Ru2Ge3 (high-temperature) has a band gap of 0.34 eV. Ruthenium diboride (RuB2) has a band gap of 0 eV. It is a metal. For YRuO3, Eg = 0.07 eV. RuS1.90 exhibits a band gap of 1.25 eV. What is the band gap of Cr3Ru? It has none, as it is a metal. Ruthenium monosilicide (RuSi) exhibits a band gap of approximately 0.26 eV.